Cu2.06Zn1.02Ge0.57Si0.41Se4
Band gap: 1.54 eV

Cu0.635Ga0.62Ge0.375S2
Band gap: 2.29 eV

UIrGe
Band gap: 0 eV

SrCdGeSe4
Band gap: 1.9 eV